Cs₂MgSn₃Se₈
Band gap: 1.92 eV

SnSe0.7Te0.3
Band gap: 0.64 eV